Bandgap
- Ca₅Ga₂Sb₆: 0.43 eV
- Bi0.3Sb1.7Te3: 0.2 eV
- Ca₅In₂Sb₆: 0.64 eV
- zinc monoantimonide (ZnSb): 0.56 eV
- antimony tritelluride (Sb₂Te₃): 0.3 eV
- LaRu₄Sb₁₂: 0 eV
- cadmium monoantimonide (CdSb): 0.45 eV
- aluminium antimonide: 1.6 eV
- antimony(III) sulfide (Sb₂S₃): 1.7 eV
- Cs3Bi0.8Sb1.2Br9: 2.45 eV